Na₂SnO₃ is a wide-gap material with a band gap of 4.2 eV. Ti0.995V0.005O2's band gap is 3.21 eV. For AgAl0.2Ga0.8O2, $E_g$ = 2.31 eV. Cr₂O₃ is a wide-gap material. Its band gap is 3.4 eV. Sb₂PbO₆ has a 3.54 eV band gap. How wide is the band gap in Li₂CO₃? It's approximately 7.5 eV.